The energy gap is 5.6 eV in LaAlO3, against 2.0 eV in La5Cu6O4S7.